Bandgap
- LaRhSi3: 0 eV
- LaPdBi: 0.05 eV
- AlLa: 0 eV
- LaAlGe: 0 eV
- KLaTiO4: 4.09 eV
- LaRu4P12: 0 eV